The accepted value for the band gap of PbBiO₂Cl is around 2.55 eV. With a band gap of 1.32 eV, Pb₅Sb₄S₁₁ is a semiconductor. YPd₂Pb is metallic, so its band gap is 0 eV. Pb₂WO₅ (C2/m) is a wide-gap material. Its band gap is 3.9 eV.